Laboratory data

- SnTe (Fm-3m, film, 300 K): Slope of the signed band gap at 300 K against Sr fraction x in Sn1-xSrxTe films with a few percent Sr, from the linear fit Eg = |-110 + 7700x| meV to gaps found by modelling optical transmission spectra. The inverted gap of SnTe counts as negative, so the positive slope (77 meV per 1% Sr) means that Sr first closes the gap and then reopens it with normal band order: value (measured) 7700 meV per unit x